Some typical values of the band gap are 0 eV for LaFe4P12, 0 eV for LaCoPO, 0 eV for La3Pt4 and 0 eV for La4Sb3.